Eg(K2ZnSe2) = 3.4 eV. The band gap of KBi3S5 (1.26 eV) is narrower than that of K2FeGe3Se8 (1.95 eV). How wide is the band gap in K3Li2Nb5O15? It's approximately 3.2 eV. K2Hg6S7 (Eg = 1.51 eV) is a semiconductor. The accepted value for the band gap of K2Zn3S4 is approximately 3.7 eV.